For RbTaN2, $E_g$ = 2.5 eV.

CsTaN2's energy gap is 2.2 eV.